Band gap
- cuprous thiocyanate (CuSCN): 3.5 eV
- CuIn3Se5: 1.21 eV
- Cu3AsSe4 (I-42m): 0.88 eV
- Cu2CdGeS1.6Se2.4: 1.61 eV